{"formula": "Fe0.56Ni0.44 (Fm-3m)", "source": "lab-measured", "elastic constant C12 [GPa]": 142}
{"formula": "TePb (Fm-3m, 300 K)", "source": "lab-measured", "elastic constant C12 [GPa]": 7}
{"formula": "Ca0.9988Sr0.0012CO3 (Pnma)", "source": "lab-measured", "elastic constant C12 [GPa]": 29.8}
{"formula": "Y3Al5O12 (Ia-3d)", "source": "lab-measured", "elastic constant C12 [GPa]": 110.7}
{"formula": "Si (Fd-3m, 300 K)", "source": "lab-measured", "elastic constant C12 [GPa]": 63.94}
{"formula": "SrClF (P4/nmm)", "source": "lab-measured", "elastic constant C12 [GPa]": 29.6}
{"formula": "Mg2SiO4 (Imma)", "source": "lab-measured", "elastic constant C12 [GPa]": 75}
{"formula": "Ca3TaGa3(SiO7)2 (P321, 4.2 K)", "source": "lab-measured", "elastic constant C12 [GPa]": 83.15}
{"formula": "NaF (Fm-3m, 4.2 K)", "source": "lab-measured", "elastic constant C12 [GPa]": 22.9}
{"formula": "Ag0.98Au0.02 (Fm-3m)", "source": "lab-measured", "elastic constant C12 [GPa]": 93}
{"formula": "CsP(HO2)2 (P21/m)", "source": "lab-measured", "elastic constant C12 [GPa]": 11.4}
{"formula": "BN (F-43m)", "source": "lab-measured", "elastic constant C12 [GPa]": 190}
{"formula": "MgCO3 (R-3c)", "source": "lab-measured", "elastic constant C12 [GPa]": 82.9}
{"formula": "C (P63/mmc, 300 K)", "source": "lab-measured", "elastic constant C12 [GPa]": 139}